NdHfO₂N
Gap: 3.4 eV

HfNiSn
Gap: 0.49 eV